The gap is 3.76 eV for Sn0.97Ni0.03O2, 2.65 eV for Mn(SbO2)2, 1.4 eV for Ca3Cu2O4Cl2, 0.6 eV for V2O3, 7.1 eV for GaPO4 and 0 eV for Os3Th7.